Measured properties

[experimental] MoS2 (P63/mmc): unit cell = a = 3.169 Å, c = 12.324 Å, 17.86 Å³ per atom
[experimental] Mg2P2O7 (P21/c): unit cell = 10.84 Å³ per atom
[experimental] NdIO (P4/nmm): unit cell = a = 4.051 Å, c = 9.172 Å
[experimental] NaZnFe2P3O12 (P212121, 293 K): unit cell = a = 5.124 Å, b = 12.213 Å, c = 15.072 Å, 12.41 Å³ per atom
[experimental] Cs2NaFeCl6 (Fm-3m, powder): unit cell = a = 10.333 Å
[experimental] SrRu2Zn10 (P42/nnm): unit cell = a = 9.07 Å, c = 5.163 Å
[experimental] NbRu (P4/mmm): unit cell = a = 3 Å, c = 3.38 Å, 15.21 Å³ per atom
[experimental] AlH3O3 (P21/c): unit cell = 7.39 Å³ per atom
[experimental] LaTl (Pm-3m): unit cell = a = 3.936 Å, 30.49 Å³ per atom
[experimental] Y2MnCrO6 (Pnma, 295 K): unit cell = b = 7.477 Å
[experimental] C8H10O5 (P21, 123 K): unit cell = 8.77 Å³ per atom
[experimental] KH3C3O3 (P21/c): unit cell = 12.86 Å³ per atom
[experimental] C3H4O4N4 (C2/m, 294 K): unit cell = 9.69 Å³ per atom
[experimental] YCrO4 (I41/amd, powder, zircon, 300 K): unit cell = a = 7.089 Å, c = 6.281 Å
[experimental] AgAlTe2 (I-42d): unit cell = a = 6.29 Å, c = 11.83 Å
[experimental] LaSi2Au2 (I4/mmm): unit cell = a = 4.337 Å, c = 10.18 Å, 19.15 Å³ per atom
[experimental] V2WO6 (P42/mnm, powder, 295 K): unit cell = c = 8.899 Å
[experimental] Ba4Ta2O9 (P21/c): unit cell = 17.30 Å³ per atom
[experimental] Rb2AgNbS4 (Fddd): unit cell = c = 23.54 Å
[experimental] Ba0.3Sr0.67Eu0.03Al2O4 (P21): unit cell = a = 8.555 Å, b = 8.912 Å, c = 5.173 Å
[experimental] Ba1.25Sr0.75ZnWO6 (Fm-3m): unit cell = a = 8.061 Å
[experimental] CsNiF3 (P63/mmc): unit cell = a = 6.236 Å, c = 5.225 Å
[experimental] ReC4IO4 (P21/c): unit cell = 19.35 Å³ per atom
[experimental] Mn0.93W0.07CoGe (P63/mmc, 295 K): unit cell = a = 4.075 Å, c = 5.286 Å